Ca2Ge7O16's forbidden gap is 5.5 eV. It takes 3.36 eV to lift an electron across the forbidden gap of CaBi4Ti4O15. The valence and conduction bands of Ca4Bi6O13 are separated by 2.82 eV. CaO is an insulator whose forbidden gap is about 7.0 eV.